Table 7. Band gap of some solids
Material	Eg (eV)
LaSO	2.56
indium(II) sulfide (InS)	1.9
HfS1.2Se0.8	1.66
Hf₃SeS₅	1.73